Take the gap of C8H22N2OBi2I8 to be approximately 1.91 eV.

C22H14 (P-1) has a 1.78 eV gap.

C14H14N2O2 exhibits a gap of 2.5 eV.

Another example is Rb2HC3N3O3, with a gap of 4.96 eV.

La(OH)SO4 is characterized by a gap of 5.18 eV.

NH4Zn2BO3Cl2 is characterized by a gap of 6.53 eV.